The valence and conduction bands of SrNbO2N are separated by approximately 1.8 eV. With a bandgap of about 1.6 eV, Ca2ZnN2 is a semiconductor.